Band-gap energy
- copper nitride (Cu3N): 1.75 eV
- hafnium(IV) nitride: 1.8 eV
- CaMgZnN2: 2.45 eV
- Li0.2Zn0.8Ge1.2Ga0.8N3: 3.16 eV